Measured properties

In the laboratory, In0.53Ga0.47As (F-43m, 295 K) shows a thermal conductivity of 5.4 W/(m K).
According to lab measurements, CsSnI3 (Pnma, nanostructure, subtracted, 295 K) has a thermal conductivity of 0.38 W/(m K).
In the laboratory, SrSi1.94Al0.06 (P4132, subtracted, 295 K) shows a thermal conductivity of 4.79 W/(m K).
In the laboratory, PtS2 (P-3m1, film, 4 nm, in the basal plane, 295 K) shows a thermal conductivity of 85.6 W/(m K).
According to lab measurements, ZnSe (F-43m, 295 K) has a thermal conductivity of 17.68 W/(m K).
In the laboratory, BN (P63/mmc, polycrystal, in the basal plane, 295 K) shows a thermal conductivity of 390 W/(m K).
According to lab measurements, Bi2TeO2 (I4/mmm, polycrystal, 96.4% dense, 295 K) has a thermal conductivity of 0.91 W/(m K).
In the laboratory, CoSb3 (Im-3, 300 K) shows a thermal conductivity of 10 W/(m K).
In the laboratory, TiSSe (P-3m1, subtracted, 300 K) shows a thermal conductivity of 0.96 W/(m K).
In the laboratory, Al0.33Ga0.67As (F-43m, 295 K) shows a thermal conductivity of 12 W/(m K).
In the laboratory, AgTl3Te2 (P21/c, 295 K) shows a thermal conductivity of 0.39 W/(m K).
According to lab measurements, AlAs (F-43m, 300 K) has a thermal conductivity of 98 W/(m K).
In the laboratory, Al0.82B0.18N (P63mc, film, 400 nm, along c, 295 K) shows a thermal conductivity of 4.35 W/(m K).
In the laboratory, PbS (Fm-3m, subtracted, 300 K) shows a thermal conductivity of 3 W/(m K).
In the laboratory, CaMnO3 (Pnma, 295 K) shows a thermal conductivity of 4.15 W/(m K).
According to lab measurements, UO2 (Fm-3m, 300 K) has a thermal conductivity of 7.6 W/(m K).
According to lab measurements, Pb0.1Sn0.9Se (Pnma, subtracted, 295 K) has a thermal conductivity of 0.67 W/(m K).
In the laboratory, AlN (P63mc, film, 400 nm, along c, 295 K) shows a thermal conductivity of 40.9 W/(m K).
According to lab measurements, TbScO3 (Pnma, 350 K) has a thermal conductivity of 2.9 W/(m K).
In the laboratory, TiCoSb (F-43m, 300 K) shows a thermal conductivity of 25 W/(m K).
According to lab measurements, SrTiO3 (Pm-3m, 300 K) has a thermal conductivity of 10.91 W/(m K).
In the laboratory, BiTeI (P3m1, in the basal plane, subtracted, 295 K) shows a thermal conductivity of 0.86 W/(m K).
According to lab measurements, CdSnAs2 (I-42d, polycrystal, 300 K) has a thermal conductivity of 7.5 W/(m K).
In the laboratory, ZnGeP2 (I-42d, along c, 300 K) shows a thermal conductivity of 36 W/(m K).